Values from experiment

formula & method & unit cell \\
\hline
C10H9N3O2 (P-1, 100 K) & experiment & 9.86 Å³ per atom \\
C15H10O2 (P-1, 296 K) & experiment & a = 3.89 Å, b = 9.384 Å, c = 14.852 Å \\
Ca3Al2(SiO4)3 (Ia-3d, powder, 294.6 K) & experiment & a = 11.85 Å \\
Dy0.75Ca0.25MnO3 (Pnma, 295 K) & experiment & a = 5.624 Å, b = 7.482 Å, c = 5.318 Å \\
Tb3FeGaS7 (P63, powder) & experiment & a = 9.633 Å \\
Zn2H30C10N4Cl8O (C2/c, 293 K) & experiment & 11.17 Å³ per atom \\
HfSiSe (P4/nmm) & experiment & a = 3.63 Å, c = 8.32 Å \\
KUB5O11F (P21/c, 100 K) & experiment & 12.30 Å³ per atom \\
MgSiO3 (Pnma) & experiment & a = 4.93 Å, b = 6.899 Å, c = 4.778 Å, 8.13 Å³ per atom \\
Fe2SiO4 (Pnma) & experiment & a = 10.488 Å, b = 6.094 Å, c = 4.822 Å, 11.01 Å³ per atom \\
RbCdSb (P4/nmm, 100 K) & experiment & a = 4.823 Å \\
PbIF (P4/nmm, 293 K) & experiment & a = 4.237 Å, c = 8.8 Å, 26.33 Å³ per atom \\
NbFe(PbO3)2 (Cm, 290 K) & experiment & a = 5.671 Å, b = 5.673 Å, c = 4.014 Å \\
CoS2 (Pa-3, powder, pyrite) & experiment & a = 5.535 Å \\
Sr2LiCoN2 (P42/mnm, 293 K) & experiment & a = 5.424 Å, c = 7.307 Å \\
Ag4H6C6I5NO2 (P21/c, 293 K) & experiment & 19.96 Å³ per atom \\
CeSiIr (P213) & experiment & a = 6.292 Å, 20.75 Å³ per atom \\
Ce2IrIn8 (P4/mmm, powder) & experiment & a = 4.701 Å, c = 12.2 Å \\
RbYbO2 (R-3m) & experiment & a = 3.41 Å, c = 19.24 Å, 16.15 Å³ per atom \\
Nb9PO25 (I-4) & experiment & a = 15.6 Å, c = 3.828 Å, 13.31 Å³ per atom \\
Sn7Ge3Te10 (Fm-3m) & experiment & a = 6.219 Å \\
ThGeS (I4/mmm) & experiment & a = 3.941 Å, c = 17.14 Å, 22.18 Å³ per atom \\
CuNiIn (P63/mmc) & experiment & a = 4.224 Å, c = 5.208 Å \\
CuCO6N2H7Cl (Pnma, 150 K) & experiment & a = 7.409 Å, b = 7.857 Å, c = 12.374 Å, 10.00 Å³ per atom \\
BaRuO3 (P63/mmc, 4-layer polytype, powder) & experiment & a = 5.732 Å, c = 9.506 Å \\
Fe3GaTe2 (P63/mmc, hexagonal layered van der Waals) & experiment & a = 4.07 Å, c = 16.222 Å \\
Te2WCl6 (P-1) & experiment & 28.14 Å³ per atom \\
C24H28N2O4 (C2/c, 173 K) & experiment & a = 25.558 Å, b = 5.754 Å, c = 18.256 Å \\
C6H5ClN3O4 (P-1, 293 K) & experiment & 11.01 Å³ per atom \\
CuAs2S4O8F12 (P21/c) & experiment & 15.56 Å³ per atom \\
RbMnBr3 (P63/mmc) & experiment & a = 7.462 Å, c = 6.543 Å, 31.55 Å³ per atom \\
C22H12N2O2S (Pbca, 123.1 K) & experiment & a = 15.341 Å, b = 8.425 Å, c = 23.966 Å \\